Ca₂Si possesses a band gap of 0.9 eV.

CaIrSi₃ is metallic, so its band gap is 0 eV.

CePt₃Si is a metal ($E_g$ = 0 eV).

SiBiTe₃ has a 0.25 eV band gap.